ZrRuP is a metal (Eg = 0 eV). The valence and conduction bands of Cs₂MnP₂Se₆ are separated by 2.19 eV. How wide is the band gap in Ag₇PbP₃S₁₂? It's 2.09 eV. KEuPSe₄ is a semiconductor with a band gap of 1.88 eV.